Table 9. Band-gap energy of some solids
Material	$E_g$ (eV)
Fe2SiSe4	0.66
FeGe2	0
BaFe2S3	0.16
FeAs2	0.2
EuCu3Fe4O12	0.12
CeFe2Al10	0.06
Fe3Si	0
Fe0.17ZrSe2	0.43
GdFe2BiO6	1.8
FeTi	0